Eg(HfS1.2Se0.8) = 1.66 eV.

How wide is the band gap in Cd5Te4Se? It's 1.43 eV.